It takes 0.5 eV to lift an electron across the band gap of RuSbTe.

Another example is IrSb₂, with a band gap of 0.98 eV.

For Gd₄GaSbS₉, the band gap is around 2.41 eV.

PdSbSe is a metallic conductor, and has no band gap.

Sr₂Sb₂S₃O₂ possesses a band gap of 2.44 eV.

Take the band gap of Co(SbO₃)₂ to be approximately 1.82 eV.

Eg(Na₂CuSbS₃) = 1.8 eV.

YbFe₄Sb₁₂ is a metal (Eg = 0 eV).

SrPt₂Sb₂ is a metal (Eg = 0 eV).

FeSb₂Te has a 0.27 eV band gap.